Ga1.2In0.8O3 possesses a band gap of 3.82 eV.

Pb₂Nb₂Se₄O₁₅ (Eg = 3.15 eV) is a wide-gap material.

How wide is the band gap in BiCuTeO? It's 0.4 eV.

With a band gap of about 3.7 eV, K₃GeS₃(OH)(H₂O) is a wide-gap material.

Thulium sesquioxide (Tm₂O₃) is an insulator with a band gap of 5.4 eV.

Tellurium(IV) oxide exhibits a band gap of 3.8 eV.

Lutetium sesquioxide's band gap is 5.5 eV.

K₃Ta₃Si₂O₁₃ is known to have a band gap of around 4.1 eV.

Zinc metavanadate (ZnV₂O₆) is a semiconductor with a band gap of 2.09 eV.

Take the band gap of GdFe₂BiO₆ to be 1.8 eV.